{"formula": "Zr (P63/mmc, polycrystal): Linear modulus of the c axis of cold-rolled hcp Zr under hydrostatic pressure, -c dP/dc at zero pressure (positive: c shrinks as pressure rises), from a third-order Birch-Murnaghan fit with c0 = 5.1496 A and pressure derivative 21.93", "source": "measured", "value [GPa]": 300.81}
{"formula": "TePb (Fm-3m, powder): Zero-pressure bulk modulus of CsCl-type (Pm-3m) PbTe, extrapolated from high-pressure data with its pressure derivative fixed at 4; it is higher than the 44 GPa of rocksalt PbTe in the same study", "source": "measured", "value [GPa]": 52}
{"formula": "Co2P (Pnma, powder, along a): Axial compressional modulus Ka of the a axis (the softest axis) under hydrostatic pressure up to 15 GPa, not uniaxial stress. Positive means a shortens with pressure. It is on the scale of the bulk modulus (160 GPa), so the fractional shortening per GPa is about 1/(3Ka)", "source": "measured", "value [GPa]": 123}
{"formula": "YVO4 (I41/amd, 295 K): Pressure at which zircon-type YVO4 (I41/amd) transforms to the scheelite type (I41/a) on compression at room temperature; the scheelite phase is retained on release", "source": "measured", "value [GPa]": 7.5}
{"formula": "MgF2 (P42/mnm): Zero-pressure bulk modulus of the alpha-PbO2-type (Pbcn) phase made from rutile-type MgF2 at high pressure and temperature (the phase's own value, not a difference)", "source": "measured", "value [GPa]": 98}
{"formula": "RuO2 (P42/mnm): Pressure at which the electrical resistance of a RuO2 single crystal turns from falling slightly with pressure (1.6 to 11.6 GPa, rutile phase) to rising with pressure; the turn is attributed to the rutile to CaCl2-type transition", "source": "measured", "value [GPa]": 11.6}
{"formula": "MnSe (Fm-3m, powder): Hydrostatic pressure at which rock-salt MnSe, on compression at room temperature, first shows partial transformation to a hexagonal phase (the cubic phase persists alongside it up to about 30 GPa)", "source": "measured", "value [GPa]": 12.2}
{"formula": "CeO2 (Fm-3m, cubic fluorite): cubic fluorite to orthorhombic transition on compression", "source": "measured", "value [GPa]": 30}
{"formula": "Mg (P63/mmc, powder, 300 K): Pressure above which the hcp to bcc transformation of Mg is complete on compression at room temperature (58 GPa in a second cell)", "source": "measured", "value [GPa]": 61}
{"formula": "Li (Im-3m, 296 K): Pressure at which bcc Li transforms to fcc on compression at 296 K", "source": "measured", "value [GPa]": 6.9}
{"formula": "CeRuPO (P4/nmm, tetragonal ZrCuSiAs type): ferromagnetic to antiferromagnetic ground state", "source": "measured", "value [GPa]": 0.87}
{"formula": "Li2S (Fm-3m, powder, 298 K): Pressure at which cubic antifluorite Li2S transforms reversibly to the orthorhombic (anticotunnite-type, Pnma) phase, on increasing pressure at 298 K (approximate)", "source": "measured", "value [GPa]": 12}
{"formula": "LaTiO3.41 (P21/c, monoclinic to undetermined high-pressure phase): onset of structural phase transition from x-ray diffraction", "source": "measured", "value [GPa]": 18}
{"formula": "SnO2 (P42/mnm): Pressure at which rutile SnO2 is seen to transform to the orthorhombic CaCl2-type (Pnnm) structure on hydrostatic compression at room temperature", "source": "measured", "value [GPa]": 12.6}
{"formula": "TaPbSe2 (P-6m2, powder, 295 K): Lowest pressure at which neutron diffraction at room temperature found P-6m2 PbTaSe2 transformed to the P63mc phase with a nearly doubled c axis; an upper bound on the transition pressure, as the sample was still P-6m2 at 0.06 GPa", "source": "measured", "value [GPa]": 0.26}
{"formula": "CdTe (Fm-3m, powder): Pressure at which cinnabar-type CdTe (P3121, the enantiomorph of P3221) transforms to rocksalt on compression at room temperature; rocksalt is the higher-pressure phase", "source": "measured", "value [GPa]": 3.8}
{"formula": "ZnO (P63mc, powder, wurtzite (B4) to rock salt (B1), 300 K): B4 to B1, onset on increasing pressure", "source": "measured", "value [GPa]": 10}
{"formula": "PbWO4 (I41/a, powder, scheelite, 300 K): scheelite to fergusonite", "source": "measured", "value [GPa]": 9.1}
{"formula": "InP (F-43m, zinc blende (B3) to rock salt (B1)): B3 to B1 transition, undoped", "source": "measured", "value [GPa]": 10.8}
{"formula": "Fe3Sn2 (R-3m, powder, 300 K): Approximate pressure at which R-3m Fe3Sn2 powder, compressed at 300 K in an ethanol-methanol medium, transforms to a phase of lower symmetry (indexed as Pnma)", "source": "measured", "value [GPa]": 22}
{"formula": "CeRuPO (P4/nmm): Approximate hydrostatic pressure above which the ground state changes from ferromagnetic to a phase assigned as antiferromagnetic", "source": "measured", "value [GPa]": 0.7}
{"formula": "Ni (Fm-3m, film): Reduced (nanoindentation) Young's modulus of pure Ni, the Cu-free reference of a series in which it falls to 170 GPa at 44 at.% Cu", "source": "measured", "value [GPa]": 182}
{"formula": "SiO2 (P3121, 873 K): Shear modulus (Hill average) of quartz after heating changes it from the trigonal low form (P3121/P3221) to the hexagonal high form (beta, P6222/P6422), at 600 °C. An absolute value, not a difference; down from a mean 44.1 GPa for low quartz at room temperature", "source": "measured", "value [GPa]": 41.2}
{"formula": "Si2Mo (I4/mmm): Fall of MoSi2's cell volume under pressure up to 41.1 GPa at room temperature, given as the zero-pressure bulk modulus B0 = -V dP/dV of a Birch-Murnaghan fit with B' = 4 (positive: the volume shrinks as pressure rises)", "source": "measured", "value [GPa]": 222.1}